GaSe0.28Te0.72 (P-6m2, nanostructure, optical gap) was studied experimentally, and its band gap equals 1.4 eV. As measured, W0.996Co0.004O3 (P21/c, film, photocurrent (IPCE) onset) is found to have a band gap of 2.7 eV. As measured, InCuS2 (F-43m, optical absorption) is found to have a band gap of 1.5 eV. SnSe (Pnma, orthorhombic Pnma layered, earlier reports, 300 K) was studied experimentally, and its band gap equals 0.9 eV. WS2 (P63/mmc, monolayer, scanning tunnelling spectroscopy) was studied experimentally, and its band gap equals 2.5 eV. Ga0.995B0.005Se (R3m, UV-Vis absorption, 295 K) was studied experimentally, and its band gap equals 2.0 eV. As measured, AlN (P63mc, film, absorption edge (alpha = 10^4.8 per cm) from transmission and photothermal deflection, 300 K) is found to have a band gap of 6.1 eV. As measured, CdO (Fm-3m, (100) face, Surface-sensitive photoemission at 85 eV: valence band maximum to the bottom of the filled conduction band (indirect gap)) is found to have a band gap of 0.9 eV. As measured, TbScO3 (Pnma, film, ellipsometry) is found to have a band gap of 5.6 eV. As measured, Al2O3 (R-3c) is found to have a band gap of 8.8 eV. KEuPSe4 (P21/m) was studied experimentally, and its band gap equals 1.9 eV. InP (F-43m, nanostructure, zincblende, transient Rayleigh scattering, 10 K) was studied experimentally, and its band gap equals 1.4 eV. Bi2TeO5 (Aem2) was studied experimentally, and its band gap equals 3.2 eV. TiO2 (I41/amd, powder, anatase, UV-VIS-NIR reflection spectroscopy, 300 K) was studied experimentally, and its band gap equals 3.3 eV. As measured, Sn0.99In0.01Se2 (P-3m1, 18-layer polytype, diffuse reflectance) is found to have a band gap of 1.0 eV. As measured, Ba4Hf1.056Zr2.944S12 (Pnma, diffuse reflectance) is found to have a band gap of 1.9 eV.